Take the gap of KEuPSe4 to be approximately 1.88 eV.

InPS4 (Eg = 3.44 eV) is a wide-gap material.

For Na3In2P3, the gap is about 1.27 eV.

HfOsP has no gap: it is a metal.